Take the band gap of Ga0.832In0.168As0.134Sb0.866 to be around 0.56 eV.

Consider In3GaAs4, which has a band gap of 0.57 eV.

It takes 0.88 eV to lift an electron across the band gap of Cu3AsSe4 (I-42m).

For Ar, the band gap is 14.2 eV.

NaAlSi is a metallic conductor, and has no band gap.

AlN ($E_g$ = 6.2 eV) is an insulator.